Some typical values of the band gap are 5.6 eV for In(PO3)3, 2.8 eV for BaIn2O4, 2.38 eV for TlInGe2Se6, 3.17 eV for Na2In2GeS6, 3.2 eV for CdAlInS4, 0 eV for Ca2InN, 3.12 eV for AgIn(WO4)2, 8.2 eV for indium fluoride, 1.78 eV for CsInSn2Se6 and 0 eV for In2Au.